For CePd2In, the band gap is zero.

CePt2Sn2 is a metal, with no band gap.

Consider CeSbSe2O, which has a band gap of 0.6 eV.

What is the band gap of Cu2CeSe3? It is 0.22 eV.